MnBi is a metal, with no bandgap.

MnCN₂ is a wide-gap material. Its bandgap is approximately 3.4 eV.